- CdH6C2SNCl (P21/c, 300 K): unit cell (lab-measured) 11.83 Å³ per atom